The band gap of V0.3333TiS2 is 0 eV, as it is metallic.

VRu has a band gap of 0 eV. It is a metal.

The valence and conduction bands of cesium metavanadate (CsVO3) are separated by 3.1 eV.

Ti0.997V0.003O2 is a wide-gap material whose band gap is around 3.16 eV.

For potassium vanadium trioxide, the band gap is 3.1 eV.

V3Au is metallic, so its band gap is 0 eV.